| Compound | Eg (eV) |
|---|---|
| Bi12GeO20 | 3.25 |
| Mg3Sb1.2Bi0.8 | 0.24 |